| Material | Eg (eV) |
|---|---|
| CdGeAs2 | 0.53 |
| K2EuGeSe5 | 1.84 |
| V11Ge8 | 0 |
| BaZnGeSe4 | 2.46 |
| Ba3Ge2O4Te3 | 2.08 |
| GeHfIr | 0 |
| Li2EuGeS4 | 2.54 |
| YGe | 0 |
| KGaGeSe4 | 2.32 |
| Hg2GeTe4 | 0.4 |